Eg(Cu6GeWSe8) = 1.59 eV.

CuSCN has a band gap of about 3.5 eV.

The accepted value for the band gap of YBa2Cu3O6 is 1.7 eV.

Cu3ScS3 has a 1.86 eV band gap.

CuTeCl exhibits a band gap of approximately 1.4 eV.

For Cu2BaSnSe3S, the band gap is around 1.55 eV.

CuTe2Br has a band gap of 1.2 eV.

Eg(Nb0.78Ta0.22CuO3) = 1.97 eV.

What is the band gap of CuN3? It is 4.17 eV.

It takes 1.21 eV to lift an electron across the band gap of CuIn3Se5.